With a band gap of 3.5 eV, cadmium gallate is a wide-gap material.

Cd0.9Be0.1Te (Eg = 1.72 eV) is a semiconductor.

The band gap in SrCdSnS4 amounts to around 2.05 eV.

Eu(CdP)2 is characterized by a band gap of 1.23 eV.

The conduction band of cadmium germanium diphosphide (CdGeP2) lies about 1.8 eV above its valence band.

Consider ZnCd4Te5, which has a band gap of approximately 1.64 eV.

Consider Cd2Hg2Br2S2, which has a band gap of 2.41 eV.

Rb2Au2Cd2S4 is characterized by a band gap of 2.81 eV.

LiCdP is known to have a band gap of approximately 1.3 eV.

The conduction band of cadmium antimonide lies 0.45 eV above its valence band.